neodymium stannate
Bandgap: 3.5 eV

NdMo6Se8
Bandgap: 0 eV

NdCuTeO
Bandgap: 2.26 eV

neodymium ditelluride
Bandgap: 0.48 eV

neodymium orthochromite
Bandgap: 3.1 eV

neon (Ne)
Bandgap: 21.58 eV